Terbium orthochromite has a 3.27 eV band gap.

Take the band gap of chromium(III) tantalate (CrTaO₄) to be 2.82 eV.

The valence and conduction bands of La₂CoIrO₆ are separated by approximately 0.26 eV.

What is the band gap of BaCo₂Al₉? It has none, as it is a metal.